| Material | Band gap (eV) |
|---|---|
| Cu2MgSiS4 | 3.2 |
| Ca0.999Eu0.001MgSi2O6 | 7.9 |